GaP0.2As0.8 possesses a forbidden gap of 1.65 eV. Take the forbidden gap of Cd3As1.32P0.68 to be 0.23 eV.